How wide is the forbidden gap in Yb(MnSb)2? It's 0.4 eV. The forbidden gap of YbNi4As2 is 0 eV, as it is metallic. The valence and conduction bands of Lu0.5Yb0.5VO4 are separated by approximately 3.66 eV. Another example is CsYbZnS3, with a forbidden gap of approximately 2.61 eV. The forbidden gap of YbPdCu4 is 0 eV, as it is metallic. KYbSiS4 has a 2.34 eV forbidden gap.